Table 1. Band gap of some solids
Material	E_g (eV)
Cu0.2Ag0.8InTe2	0.93
CuInS1.2Se0.8	1.16
GaInO3	3.3
Ga0.877In0.123As0.112Sb0.888	0.58